Measured properties

formula, source, Curie temperature [K]
"Er2GeRh3 (R-3m, by magnetisation)", experimental, 20
"UFe6Ga6 (Immm, of the Fe moments, by magnetisation, on a polycrystal, for Fe)", experimental, 530
DyGa (Cmcm), experimental, 115